Fe0.17ZrSe2
Energy gap: 0.43 eV

iron diarsenide
Energy gap: 0.2 eV